Band gap
- HoNbO₄: 4.93 eV
- Pb₂Nb₂Se₄O₁₅: 3.15 eV